| formula | temperature slope of the gap [meV/K], measured |
|---|---|
| Mg2Si (Fm-3m, roughly, from 90 to 370 K, by infrared absorption, on a single crystal) | -0.5 |
| Mg2Sn (Fm-3m) | -0.32 |